La₂CrO₆ (E_g = 2.39 eV) is a semiconductor.

Take the energy gap of Mn₂V₂O₇ to be 1.75 eV.

Going from Sr₂CrNbO₆ to Bi₄B₂O₉, the energy gap rises from 2.36 eV to 3.02 eV.

The accepted value for the energy gap of La₃GaS₅O is 2.3 eV.

Sr₅Nb₄O₁₅ possesses an energy gap of about 4.04 eV.